compound	unit cell (experimental)
Si (P43212, nanostructure)	a = 5.69 Å, c = 6.77 Å